| Crystal | Band gap (eV) |
|---|---|
| CaRuO3 | 0 |
| RuSi | 0.26 |